Table 4. Band-gap energy of some solids
Material	E_g (eV)
LaOs₄P₁₂	0
LaFe0.5Mo0.5O3	2.03
LaCu₅	0
La₂MoO₆	3.65
La0.92Bi1.08S3	0.98
LaFS0.51Se0.49	2.35
lanthanum fluoride (LaF₃)	9.7
LaTaO₂N	1.9
dilanthanum triselenide (La₂Se₃)	2.3
LaS0.813Se0.187F	2.53